Reported measurements

composition & method & value [GPa] \\
\hline
InAs (F-43m): Pressure at which InAs transforms from zinc blende to rock salt on increasing pressure (uncertainty 0.2 GPa) & experiment & 7 \\